Forbidden gap
- Tl2Mn2O7: 1.6 eV
- Tl2Te3: 0.7 eV
- Tl4PbI6: 2.35 eV
- Cs2Tl2Cl6: 2.5 eV
- TlI: 2.8 eV
- Bi6Tl3: 0 eV